Experimental results

composition, source, value [A]
"CeO2 (Fm-3m, polycrystal): Ce-O nearest-neighbour bond length in undoped CeO2, the reference for a La-doped series", experimental, 2.353
NiAs (P63/mmc): Lattice constant a of the orthorhombic Cmc21 superstructure of NiAs at room temperature (three times a of the hexagonal P63/mmc subcell), experimental, 10.857
"Bi2TeSe2 (R-3m, powder): Lattice constant c (hexagonal axes) of rhombohedral Bi2Se2Te compressed to 6.8 GPa", experimental, 27.749
"GaPO4 (P3121, powder): Lattice constant a at ambient pressure of GaPO4 in the low-cristobalite C2221 form instead of the quartz-type P3121 form; the value for the C2221 phase itself, not a difference", experimental, 6.981